With a bandgap of 0.15 eV, CuIr2S4 is a narrow-gap material.

The accepted value for the bandgap of iridium disulphide is about 0.9 eV.

The bandgap of LaIrSi3 is 0 eV, as it is metallic.

CeIr2 is a metal (E_g = 0 eV).

What is the bandgap of Ir3Y? It has none, as it is a metal.

IrSi3Th is a metal, with no bandgap.

Ir2La is a metallic conductor, and has no bandgap.

Li2IrSi3 is a metallic conductor, and has no bandgap.

E_g(iridium diphosphide (IrP2)) = 1.1 eV.

UIr2 has a bandgap of 0 eV. It is a metal.